AgBi3S5 has a 0.6 eV forbidden gap. The accepted value for the forbidden gap of Mg3Sb1.2Bi0.8 is 0.24 eV.